| Material | Band gap (eV) |
|---|---|
| BaBiTe₃ | 0.26 |
| BaZnGeSe₄ | 2.46 |
| Ba | 0 |
| BaCu₃GaS₄ | 2.2 |
| BaS | 3.8 |
| BaIrO₃ | 0.15 |